GaTe0.6Se0.4
Band gap: 1.78 eV

Pb₂V₂Se₂O₁₁
Band gap: 2.39 eV

Na0.35K0.65AsSe2
Band gap: 2.01 eV

SnS1.88Se0.12
Band gap: 2.01 eV